K2CuF4 (Cmce, at low temperature) | lab-measured | magnetic order ferromagnetic
RbFeSe2 (C2/c, in a collinear pattern, from the magnetic susceptibility, on a single crystal) | lab-measured | magnetic order antiferromagnetic
CuCr2O4 (Fddd, powder, orthorhombic distorted spinel, 11 K) | lab-measured | magnetic order ferrimagnetic
AlCo2Tb2 (Immm, at 2 K, by neutron diffraction, on a polycrystal) | lab-measured | magnetic order ferrimagnetic
LaMnSi2 (Cmcm, by magnetisation measurements, on a polycrystal) | lab-measured | magnetic order ferromagnetic
Cs3Fe2Br9 (P63/mmc, down to 2 K, from the magnetic susceptibility) | lab-measured | magnetic order antiferromagnetic
YNi5 (P6/mmm) | lab-measured | magnetic order none
K(CoSe)2 (I4/mmm, at 3.5 K, by magnetometry and neutron diffraction, on a powder) | lab-measured | magnetic order ferromagnetic
LaFe4As12 (Im-3, at low temperature) | lab-measured | magnetic order ferromagnetic
YNi2B2C (I4/mmm, in the normal state, by NMR and magnetic susceptibility, on single crystals) | lab-measured | magnetic order none
Ce(Ru0.5Fe0.5)2Al10 (Cmcm, orthorhombic YbFe2Al10-type, 5 K) | lab-measured | magnetic order antiferromagnetic
Tb4FeGa12 (Im-3m, of the Tb moments, from the magnetic susceptibility, on a flux-grown sample, at low temperature, for Tb) | lab-measured | magnetic order antiferromagnetic
MnF3 (C2/c, in a layered pattern, as in LaMnO₃, by neutron diffraction) | lab-measured | magnetic order antiferromagnetic
Gd3NiSi2 (Pnma, of the Gd moments, by magnetisation measurements, on an annealed sample, for Gd) | lab-measured | magnetic order ferromagnetic
As2CeNi2 (P4/nmm, on a polycrystal) | lab-measured | magnetic order none
EuPdSn (Pnma, in a planar helix, by neutron scattering, at low temperature) | lab-measured | magnetic order antiferromagnetic
TbZrSb (I4/mmm, at 2 K, by neutron diffraction) | lab-measured | magnetic order ferromagnetic
Mn3Ge (P63/mmc, hexagonal, breathing kagome, 10 K) | lab-measured | magnetic order antiferromagnetic
Ba2Cu3(ClO2)2 (I4/mmm, at 5 K, by neutron diffraction, on a powder) | lab-measured | magnetic order antiferromagnetic
CuCrP2S6 (Pc, monoclinic layered) | lab-measured | magnetic order antiferromagnetic
Bi2Ru2O7 (Fd-3m, down to 5 K, by magnetic susceptibility, on a polycrystal) | lab-measured | magnetic order none
TbNi2Si2 (I4/mmm, of the Tb moments, with k = (1/2, 1/2, 0), at 4.2 K, by neutron diffraction, on a polycrystal, for Tb) | lab-measured | magnetic order antiferromagnetic
Au2Gd (I4/mmm, k = (5/6, 1/2, 1/2), by neutron diffraction, at low temperature) | lab-measured | magnetic order antiferromagnetic
CoO6OsSr2 (I4/m, in a slightly monoclinic distortion of the tetragonal structure, at 2 K, by neutron diffraction, on a powder) | lab-measured | magnetic order antiferromagnetic